The valence and conduction bands of hafnium nickel stannide (HfNiSn) are separated by 0.49 eV.

With a band gap of approximately 1.5 eV, nickel gallium sulfide is a semiconductor.

The band gap of Ni0.5Zn0.5Fe2O4 is about 2.02 eV.

Nickel(II) sulfide has a 0.15 eV band gap.

For YNiBC, the band gap is zero.

Cu0.9Ni0.1 is metallic, so its band gap is 0 eV.

SrNi5As3 is a metal, with no band gap.

ThNi5 is a metal (Eg = 0 eV).

Ni4Mo is a metallic conductor, and has no band gap.

Dinickel phosphide (Ni2P) is metallic, so its band gap is 0 eV.